Values from experiment

| composition | value [K], experimental |
|---|---|
| CoTa2O6 (P42/mnm, powder): Néel temperature, below which the Co spins order antiferromagnetically with propagation vector (1/4, 1/4, 0) | 6.2 |
| TiSe2 (P-3m1, film, 1 layer): Ordering temperature of the (2x2) charge density wave in single-layer TiSe2 on graphite; higher than the 200 K found for a bulk crystal by the same method | 230 |
| CrGaCo2 (Fm-3m): Ferromagnetic Curie temperature of L21 Co2Cr(Ga1-xSix) with half of the Ga replaced by Si (x = 0.5); it rises with increasing Si content | 600 |
| VTe2 (P-3m1): Charge-density-wave ordering temperature (trigonal 1T to monoclinic 1T'' with 3x1x3 double zigzag V chains, on cooling) with 13% of V replaced by Ti; about 250 K, lowered from about 475 K in undoped VTe2 | 250 |
| Cs(MnP)2 (I4/mmm, powder): Temperature below which muon spin precession shows quasi-static long-range antiferromagnetic order in CsMn2P2 (C-type according to neutron diffraction, whose faster time scale sees that order up to at least 300 K) | 64 |
| GaPO4 (P3121): Approximate temperature of the direct alpha-quartz to beta-cristobalite structural transition on heating, with 62% of the Ga in GaPO4 replaced by Al (Al0.62Ga0.38PO4); lower than the 1253 K found for pure GaPO4 in the same study | 1083 |
| KZnF3 (Pm-3m): Approximate temperature above which the X-band EPR spectrum of dilute Cu2+ on the Zn site of KZnF3 turns from tetragonal (static Jahn-Teller effect, elongated CuF6 octahedra) to isotropic (motionally averaged) | 30 |
| MnCoSi (Pnma, polycrystal): Ferromagnetic Curie temperature of orthorhombic MnCoSi1-xGex with 95% of the Si replaced by Ge (x = 0.95) | 342 |
| ZrO2 (P42/nmc, polycrystal): Tetragonal-monoclinic equilibrium temperature T0 of ZrO2 with 1 mol% GdO1.5 (1% of Zr replaced by Gd), taken as the midpoint of the DTA onsets on heating (1251 K) and cooling (1142 K). The tetragonal phase is favoured above T0; Gd lowers it from 1367 K in undoped ZrO2 | 1197 |
| Nb3Sn (Pm-3n, polycrystal): Superconducting transition temperature (approximate) with about half of the Sn replaced by Al, nominal Nb3Al0.5Sn0.5: the broad minimum of the Nb3Sn-Nb3Al series, below the 18.2 K that the source gives for pure Nb3Sn | 15.3 |
| CrAsRh (P-62m): Néel temperature of CrRhAs, below which the paramagnet orders as a metallic antiferromagnet with spins in the ab plane (probably noncollinear) | 150 |
| KNO3 (R3m, film): Lowest temperature to which the ferroelectric phase III (R3m) persists in thin KNO3 films of unstated thickness: 273 K, 105 K below the bulk's lower limit of 378 K (not a Curie temperature) | 273 |
| Fe4N (Pm-3m, film): Curie temperature of Fe4N, below which the Fe spins order ferromagnetically (parallel) | 750 |
| Sb2Te (P-3m1, polycrystal): Ferromagnetic Curie temperature of Sb1.93Mn0.07Te (Mn replacing 3.5% of the Sb in Sb2Te) | 3 |
| LaAlO3 (R-3c, powder): Temperature of the first-order structural transition from orthorhombic Pbnm (stable below) to rhombohedral R-3c (stable above) at the Ga end of LaAl1-xGaxO3 (x = 1, all Al replaced by Ga) | 430.1 |
| MnPt3 (Pm-3m): Ferromagnetic Curie temperature (±20 K) of ordered Pt-rich Mn0.86Pt3.14, in which excess Pt replaces 14% of the Mn (Pt-on-Mn antisites); the Curie temperature falls as the Mn sublattice is diluted | 335 |